| Compound | Eg (eV) |
|---|---|
| Rb2Hg3Sn2S8 | 2.4 |
| CuSSe | 0 |
| CdLa2S4 | 2.6 |
| osmium(IV) sulfide | 2.0 |
| Nb2CS2 | 0 |
| SnS1.88Se0.12 | 2.01 |
| BaHf0.45Zr0.55S3 | 1.88 |
| SnMo6S8 | 0 |
| SnS1.6Se0.4 | 1.9 |
| Nd2SO2 | 4.28 |